composition & method & unit cell \\
\hline
GeS (Pnma) & experiment & a = 10.42 Å, b = 3.64 Å, c = 4.29 Å, 20.34 Å³ per atom \\
Fe4Co3P6O24 (P-1) & experiment & 11.00 Å³ per atom \\
Sr3P6N8O6 (P-3, 293 K) & experiment & a = 7.297 Å, c = 6.026 Å, 12.08 Å³ per atom \\
Fe2.82Al0.05O4 (Fd-3m) & experiment & a = 8.387 Å \\
Tb2MnNiO6 (P21/c, polycrystal, 295 K) & experiment & b = 5.543 Å \\
CaMgB6H22O22 (C2/c) & experiment & 8.34 Å³ per atom \\
NdMn2Si2 (I4/mmm) & experiment & a = 4.008 Å \\
BaAlCuP2 (I4/mmm, 100 K) & experiment & a = 3.936 Å, c = 13.114 Å \\